Strontium titanium oxide (SrTiO₃) is a wide-gap material whose band gap is approximately 3.2 eV. SrZn₂P₂ has a 1.7 eV band gap. Another example is distrontium iridium tetroxide (Sr₂IrO₄), with a band gap of 0.62 eV. It takes around 2.7 eV to lift an electron across the band gap of Sr₂CaMoO₆. The conduction band of strontium magnesium molybdenum oxide (Sr₂MgMoO₆) lies approximately 2.7 eV above its valence band. It takes approximately 4.1 eV to lift an electron across the band gap of strontium sulfide (SrS).